Sr2Cu(ClO)2 is characterized by a band gap of approximately 2.0 eV.

E_g(Sb4Br2O5) = 3.4 eV.